It takes approximately 3.58 eV to lift an electron across the bandgap of LiLu(MoO₄)₂.

Eg(Cu0.11Li0.89GaO2) = 3.0 eV.